Band gap
- lithium platinate: 2.3 eV
- lanthanum cobalt phosphide oxide: 0 eV
- Pr₃IrO₇: 0.5 eV
- ytterbium orthoaluminate (YbAlO₃): 5.0 eV
- Sr0.95Ti0.95Cu0.05O3: 3.27 eV
- BiCuSeO: 0.8 eV